The accepted value for the band gap of Sb4Cl2O5 is about 3.4 eV.

BiTeCl and Cu6PS5Cl have band gaps of 0.7 and 2.22 eV, respectively.

It takes 3.14 eV to lift an electron across the band gap of Rb2SnBr3Cl3.